Bandgap
- lanthanum orthovanadate: 3.5 eV
- La2Au3Sn6: 0 eV
- LaTa3O9: 3.87 eV
- La3Sb4Au3: 0.15 eV